| Material | $E_g$ (eV) |
|---|---|
| CoTa2 | 0 |
| Pd0.5Co0.5 | 0 |
| CoAs2 | 0.35 |
| LuGa5Co | 0 |